Values from experiment

- Si3N4 (P63/m, powder, 8 K): Fundamental (direct) band gap of silicon nitride in the cubic spinel phase (gamma-Si3N4, Fd-3m) at 8 K; the gap of that phase itself, not a difference from hexagonal beta-Si3N4 (uncertainty 0.05 eV): value (experimental) 5.05 eV
- Ti2O3 (R-3c): Separation between the O 2p valence band and the occupied Ti 3d a1g band above it at a nearly perfect vacuum-cleaved Ti2O3 surface (not the fundamental gap); essentially unchanged from the bulk, with no measurable band bending: value (experimental) 2.5 eV
- GaCuS2 (I-42d): Hydrostatic deformation potential of the direct band gap of CuGaS2, the change of the gap per unit volume strain, dEg/dlnV (uniform strain, not biaxial; tensile is positive, so a negative value means that the gap narrows on expansion and widens on compression): value (experimental) -4.4 eV
- BN (P-6m2, powder): Optical band gap of BN in the wurtzite phase, from vacuum-ultraviolet reflectance (uncertainty 0.5 eV; an optical onset, not necessarily the indirect fundamental gap); the wurtzite phase's own value, not a difference: value (experimental) 8.7 eV
- TePb (Fm-3m): Bowing parameter b of the room-temperature band gap of PbTe1-xSex over x = 0 to 1, defined by Eg = (1-x)Eg(PbTe) + x Eg(PbSe) - b x(1-x); the negative value means the alloy gap lies above the straight line between PbTe and PbSe (uncertainty 0.011 eV): value (experimental) -0.052 eV
- Zr2Fe (I4/mcm, polycrystal): Threshold displacement energy of an Fe atom in tetragonal Zr2Fe at 23-30 K: the least recoil energy that knocks Fe off its site to leave an Fe vacancy and an Fe interstitial (a Frenkel pair). It is a kinetic threshold, much larger than the pair's formation energy: value (experimental) 27 eV
- Ga2O3 (C2/m, nanostructure): Approximate optical absorption gap of beta-Ga2O3 thinned by exfoliation to a (100) nanomembrane (the paper's membranes are about 20 to 100 nm thick; this one's thickness is not stated). The authors find the bulk gap preserved at such thickness: value (experimental) 4.77 eV
- Ga2O3 (R-3c, polycrystal, 295 K): Approximate photon energy of the sub-gap d-d absorption band 6A1g(6S) to 4T2g(4G) of octahedral Fe3+ in corundum Ga2O3 with 5 to 20% of the Ga replaced by Fe; an excitation within the ion, which moves to lower energy as Fe is added: value (experimental) 1.8 eV
- TlI (Pm-3m): Optical band gap of bulk TlI in the orthorhombic (Cmcm) structure (the value for the Cmcm phase itself, not a difference from the CsCl type): value (experimental) 2.86 eV
- ZrTe2 (P-3m1, 4-layer polytype, film, 1 layer, 300 K): Indirect gap of single-layer ZrTe2 in its normal phase at 300 K, as the conduction band bottom at M minus the valence band top at Gamma; negative means the bands overlap, so the monolayer is a semimetal, with a smaller overlap than the bulk: value (experimental) -0.06 eV
- ScPO4 (I41/amd, powder, 300 K): Peak energy of the self-trapped-exciton emission (not the band gap) with 20% of the Sc replaced by Y, down from 5.94 eV in pure ScPO4: value (experimental) 5.46 eV
- PbF2 (Pnma, alpha phase (orthorhombic)): anion Frenkel defect (F vacancy plus F interstitial): value (experimental) 1.12 eV
- CdTe (F-43m, film, 5 K): Band gap at 5 K (high-energy edge of the photoluminescence) of a (001) CdTe/ZnTe superlattice with unequal layers, 24 Å CdTe and 30 Å ZnTe, about 7 Cd planes and 10 Zn planes per period: value (experimental) 1.83 eV
- SnSe2 (P-3m1, nanostructure, 5 layers): Photon energy of the excitonic absorption feature (local transmittance minimum, above the indirect gap) of a 5-layer SnSe2 flake; it moves to higher energy as layers are added: value (experimental) 2.18 eV
- Mo (Im-3m): Migration enthalpy of a single Mo vacancy in bcc Mo (positive: barrier for one vacancy jump); experimental value quoted from the Ullmaier 1991 compilation: value (experimental) 1.3 eV
- KTaO3 (Pm-3m): Vogel-Fulcher (not Arrhenius) activation energy of the Li-induced dipolar relaxation, from the frequency shift of the permittivity maximum, in KTaO3 with 7% of K replaced by Li: value (experimental) 0.088 eV
- AlNi (Pm-3m): Binding enthalpy of a first-neighbour Ni vacancy to a dilute In atom on an Al site in B2 NiAl: lower end of the measured range of 0.18 to 0.24 eV (positive means the In atom attracts the vacancy): value (experimental) 0.18 eV
- GaP (F-43m, 10 K): Excited Fe2+(5T2) level of dilute Fe in GaP, above the valence-band top: onset of the second, Fe3+ to Fe2+(5T2), photoionization absorption at about 10 K: value (experimental) 1.23 eV
- BN (R3m, 3-layer polytype): Photon energy (approximate) at the centre of the broad room-temperature photoluminescence band of negatively charged boron vacancies in rhombohedral BN; an emission inside the band gap, dominated by its phonon sideband, not a zero-phonon line: value (experimental) 1.5 eV
- CdO (Fm-3m, film): Direct optical gap, including conduction-band filling, of an undoped CdO film richer in O vacancies (annealed in oxygen at 400 C); it falls to 2.36 eV after a 500 C oxygen anneal, which the authors infer leaves fewer O vacancies; vacancy amount not given: value (experimental) 2.51 eV
- Se (P21/c, 300 K): Optical absorption edge at 300 K of alpha-monoclinic Se8 (P21/c), the starting phase before any change of structure; the edge itself, not a difference: value (experimental) 2.2 eV
- LuVO4 (I41/a): Band gap of scheelite-type LuVO4 under a pressure of about 8 GPa, just above its formation from the zircon phase (the gap itself, not a shift): value (experimental) 2.94 eV
- NaCl (Fm-3m, 77 K): Photon energy of the below-gap emission band that appears when 1 to 10 mol% of the Cl in NaCl is replaced by Br, attributed to relaxed excitons localised at Br pairs (dimers), at liquid-nitrogen temperature; a luminescence peak, not the band gap: value (experimental) 5.15 eV
- Fe (Im-3m): Migration energy barrier for the diffusion of one interstitial C atom in bcc iron (positive: height of the saddle point above the stable interstitial site): value (experimental) 0.87 eV